Forbidden gap
- RuGa2: 0.42 eV
- NbRu3: 0 eV
- URuGa: 0 eV
- Mo3Ru: 0 eV
- RuSi0.5Ge0.5: 0.2 eV
- PuRu2: 0 eV